Laboratory data

composition & method & unit cell \\
\hline
ScV0.6P0.4O4 (I41/amd) & experiment & a = 6.688 Å, c = 5.992 Å \\
AgSnTe2 (Fm-3m, 295 K) & experiment & a = 6.083 Å \\
CdTe0.12S0.88 (F-43m) & experiment & a = 5.923 Å \\
SiC (P63mc) & experiment & a = 3.076 Å, c = 5.048 Å, 10.34 Å³ per atom \\
Ti2Pd3 (Cmcm) & experiment & a = 14.33 Å, b = 4.64 Å, c = 4.61 Å, 15.33 Å³ per atom \\
SrTa2Bi2O9 (Aea2) & experiment & a = 5.533 Å, b = 25.125 Å, c = 5.534 Å, 13.74 Å³ per atom \\
BaLuCo4O7 (P31c, polycrystal) & experiment & a = 6.263 Å, c = 10.225 Å \\
Zn0.24Ga0.76N0.76O0.24 (P63mc) & experiment & a = 3.207 Å, c = 5.196 Å \\
Ce2TeO2 (I4/mmm) & experiment & a = 4.071 Å, c = 12.904 Å, 21.38 Å³ per atom \\
C2H2O2Br (C2/c, 298 K) & experiment & 13.24 Å³ per atom \\
Ge0.98V0.02Te (R3m, 295 K) & experiment & a = 4.167 Å, c = 10.572 Å \\
Co3SnInS2 (R-3m, powder) & experiment & a = 5.314 Å, c = 13.488 Å \\
C6H6O3N2F4 (P21, 150 K) & experiment & 10.18 Å³ per atom \\
LiErO2 (I41/amd) & experiment & a = 4.429 Å, c = 10.221 Å, 12.53 Å³ per atom \\
C6H11O3N (P21, 120 K) & experiment & 8.02 Å³ per atom \\
InP2H18C6Cl3 (Pnma) & experiment & a = 10.418 Å, b = 10.769 Å, c = 13.808 Å, 12.91 Å³ per atom \\
Rb2PdC2 (P-3m1, powder, 298 K) & experiment & a = 5.357 Å, c = 5.289 Å \\
Cu0.087Ag0.913I (F-43m) & experiment & a = 6.487 Å \\
C18H18N8NiO2 (P-1, 298 K) & experiment & 10.50 Å³ per atom \\
TlV3O8 (P21/m) & experiment & a = 4.993 Å, c = 7.78 Å \\
Ni3P (I-4, 295 K) & experiment & a = 8.951 Å, c = 4.386 Å \\
Rb2PtC4N4 (Imma) & experiment & a = 7.438 Å, b = 11.143 Å, c = 11.19 Å, 21.08 Å³ per atom \\
C4H9O2NS (P-1, 155 K) & experiment & 8.79 Å³ per atom \\
Li3InB2O6 (P21/c) & experiment & 9.67 Å³ per atom \\
RbMnF4 (P21/c, powder, 288 K) & experiment & b = 7.776 Å \\
Na3Fe5O9 (C2/c) & experiment & 12.59 Å³ per atom \\
CdAs2 (I4122) & experiment & a = 7.954 Å, c = 4.678 Å \\
TbMnAsO (P4/nmm) & experiment & a = 3.978 Å, c = 8.743 Å \\
GdI3 (R-3, powder) & experiment & a = 7.539 Å \\
CrAuTe4 (P2/m, monoclinic P2/m) & experiment & a = 5.477 Å, b = 4.017 Å, c = 7.369 Å \\
CeAu4Zn2 (I4/mmm) & experiment & a = 6.996 Å, c = 5.312 Å \\
Cu2ZnSnSe4 (I-4, powder) & experiment & a = 5.693 Å \\